compound	unit cell (experimental)
BPO4 (I-4, tetragonal, ordered low-cristobalite superstructure, 293 K)	a = 4.338 Å, c = 6.651 Å
BaMn2Bi2 (I4/mmm, powder, ThCr2Si2-type tetragonal, 300 K)	a = 4.49 Å, c = 14.687 Å
C3H3N5O5 (P212121, 152 K)	a = 6.46 Å, b = 10.147 Å, c = 10.723 Å
C5H5MnN3O6 (R-3c, 298 K)	a = 8.384 Å, c = 23.021 Å, 11.68 Å³ per atom
CaMgB6H12O17 (P2/c)	8.54 Å³ per atom
CdAl2S4 (I-4)	a = 5.552 Å, c = 10.103 Å
NaV(SiO3)2 (C2/c)	a = 9.634 Å, b = 8.741 Å, c = 5.296 Å
GdVO3 (Pnma)	c = 5.342 Å
GdScGe (I4/mmm, powder, 295 K)	a = 4.259 Å, c = 15.598 Å
LiPb (Pm-3m)	a = 3.522 Å, 21.84 Å³ per atom
Cs3YP2O8 (P21, 296 K)	18.98 Å³ per atom
ErAl9Fe4Si6 (P42/nmc, 298 K)	a = 8.688 Å, c = 15.115 Å, 14.26 Å³ per atom
VCoSi (Pnma, powder)	b = 3.585 Å
Ga2Ir (Cmcm)	a = 3.902 Å, b = 12.992 Å, c = 10.881 Å, 15.32 Å³ per atom
CoO (I4/mmm)	a = 3.016 Å, c = 4.215 Å, 9.58 Å³ per atom
HfRu (Pm-3m)	a = 3.225 Å